GeS0.63Se0.37 possesses a bandgap of about 1.42 eV.

For Pb₂Ge(SeO₃)₄, $E_g$ = 4.1 eV.

CuAlGeSe₄ is known to have a bandgap of 2.25 eV.

Cu1.10Ga1.09Ge0.91S4 is a semiconductor. Its bandgap is around 2.49 eV.

Li₂MgGeO₄ has a wider bandgap (5.47 eV) than Sr₃GeOS₄ (4.1 eV).

LaPt₄Ge₁₂ is metallic, so its bandgap is 0 eV.

With a bandgap of 1.45 eV, Sr0.25Pb1.75GeSe4 is a semiconductor.

The accepted value for the bandgap of Bi₄Ge₃O₁₂ is 4.1 eV.

Take the bandgap of EuCdGeSe₄ to be 2.25 eV.